Mg2Si (Fm-3m, polycrystal): Slope of the Raman-active F2g phonon frequency with Sn fraction x in Mg2Si1-xSnx at room temperature, from a linear fit over x = 0 to 1 (259 cm-1 at x = 0); negative means the mode softens as Sn replaces Si by measurement -> value -38 cm-1 per unit x